- Mn3Pd5 (Cmmm): unit cell (measured) c = 4.04 Å
- NiCl2 (R-3m): unit cell (measured) a = 3.48 Å
- CaCuGe2O6 (P21/c, 250 K): unit cell (measured) 11.7 Å³ per atom
- YbPd2Pb (Fm-3m, polycrystal): unit cell (measured) a = 6.73 Å
- Hf5GaSn3 (P63/mcm): unit cell (measured) a = 8.56 Å, c = 5.79 Å
- Ru0.84Ir0.16Se2 (Pa-3, 300 K): unit cell (measured) a = 5.95 Å
- MoN (P63mc, powder): unit cell (measured) a = 5.74 Å, c = 5.62 Å
- C10H7N2 (P-1, 150 K): unit cell (measured) 10.1 Å³ per atom
- AlPt5P (P4/mmm, powder, tetragonal 1-5-1 layered structure, 300 K): unit cell (measured) a = 3.9 Å, c = 6.81 Å
- MnCN10H6 (P21/c, 290 K): unit cell (measured) 11.4 Å³ per atom
- Lu2TiAl3 (R-3m, powder, 295 K): unit cell (measured) c = 13.38 Å
- Ba2SrV2O8 (R-3m): unit cell (measured) a = 5.74 Å, c = 20.9 Å
- Fe2.82Al0.07O4 (Fd-3m): unit cell (measured) a = 8.39 Å
- C14H10Al2Cl4O4 (P-1, 100 K): unit cell (measured) a = 7.19 Å, b = 8.68 Å, c = 8.92 Å
- Tb2InGe2 (P4/mbm, 120 K): unit cell (measured) a = 7.32 Å, c = 4.2 Å, 22.5 Å³ per atom
- Li3Al2 (R-3m): unit cell (measured) a = 4.51 Å, c = 14.26 Å